Values from experiment

compound, source, refractive index
"CoSb2(H4O3)6 (P3, at 589 nm, along c)", experimental, 1.592
"Na2C2O4 (P21/c, at 589 nm, greatest principal value)", experimental, 1.592
"Li2SO5H2 (P21, powder, at 589 nm, least principal value)", experimental, 1.46
"MgSO11H14 (P212121, powder, at 589 nm, greatest principal value)", experimental, 1.459
"CuSO4 (Pnma, at 589 nm, middle principal value)", experimental, 1.733
Cd(InS2)2 (Fd-3m), experimental, 2.55
"N2H8SnCl6 (Fm-3m, powder, at 589 nm)", experimental, 1.688
"BaF2 (Fm-3m, powder, at 589 nm)", experimental, 1.472
"K2SiF6 (Fm-3m, at 589 nm)", experimental, 1.34
"NaCl (Fm-3m, at 589 nm, 293 K)", experimental, 1.5442
"Be2GeO4 (R-3, powder, at 589 nm, in the basal plane)", experimental, 1.72
"K2SnCl6 (Fm-3m, powder, at 589 nm)", experimental, 1.653
"LiAlSiO4 (R3, for visible light polarised in the basal plane)", experimental, 1.572
"Al0.279Ga0.721N (P63mc, at 632.8 nm, along c)", experimental, 2.308
"CuSO4 (Pnma, at 589 nm, greatest principal value)", experimental, 1.739
Y2Ti2O7 (Fd-3m), experimental, 2.34
"SrN2O6 (Pa-3, powder, at 589 nm)", experimental, 1.587
"Ag3PO4 (P-43n, powder, at 589 nm)", experimental, 1.975
"Al1.08Ga0.92O3 (R-3c, along c)", experimental, 1.815
"Al0.593Ga0.407N (P63mc, at 632.8 nm, wurtzite (hexagonal), along c)", experimental, 2.232
"N2H8GeF6 (P-3m1, powder, at 589 nm, in the basal plane)", experimental, 1.425
"LiInS2 (Pna21, at 10600 nm, middle principal value, 293 K)", experimental, 2.0566
"CaSi2(BO4)2 (Pnma, at 589 nm, least principal value)", experimental, 1.63
"KNO3 (Pnma, at 589 nm, least principal value)", experimental, 1.332
"CdGeP2 (I-42d, at 1150 nm, in the basal plane)", experimental, 3.3068
"SrCO3 (Pnma, powder, at 589 nm, greatest principal value)", experimental, 1.667
"(NH4)2Mn2(SO4)3 (P213, powder, at 589 nm)", experimental, 1.602
"CdSe (P63mc, at 4000 nm, in the basal plane)", experimental, 2.4491
"Ge (Fd-3m, at 2058.1 nm, 300 K)", experimental, 4.1016
"PbWO4 (I41/a, at 589 nm, along c)", experimental, 2.18
"Sr2SiO4 (P21/c, at 656 nm, least principal value)", experimental, 1.722
"GaP (F-43m, at 775 nm)", experimental, 3.209